PtGa2 is a metal, with no band gap. The band gap in Cs2PtBr6 amounts to 1.88 eV. What is the band gap of Nb3Pt? It has none, as it is a metal. NdPt3Si is metallic, so its band gap is 0 eV.